| Compound | Band gap (eV) |
|---|---|
| potassium chlorate(VII) | 6.0 |
| Bi2InTaO7 | 2.81 |
| BiOIO3 | 3.2 |
| strontium tantalum oxynitride | 2.1 |
| calcium manganate (CaMnO3) | 1.55 |
| strontium orthostannate | 4.6 |
| YVSe2O8 | 2.7 |
| tin monoxide | 0.7 |
| Pr0.5Sr0.5MnO3 | 0.3 |
| K3Ta3B2O12 | 4.0 |